Neodymium monoselenide (NdSe) is a metal, with no energy gap. What is the energy gap of NdPt₃Si? It has none, as it is a metal.